Dy2O2Bi is metallic, so its band gap is 0 eV. DyVO4 possesses a band gap of 3.72 eV.